Take the bandgap of Li0.2Na0.8AsSe2 to be about 1.57 eV. Li0.95Zn0.05Ge1.95Ga0.05N3 exhibits a bandgap of 3.81 eV.